For LiLaMgWO6, the gap is approximately 3.7 eV.

$E_g$(LaOBiS2) = 1.0 eV.

LaCoAsO is metallic, so its gap is 0 eV.

The conduction band of LaFS0.11Se0.89 lies 2.23 eV above its valence band.

Lanthana (La2O3) has a 6.0 eV gap.

The gap of LaIn3 is 0 eV, as it is metallic.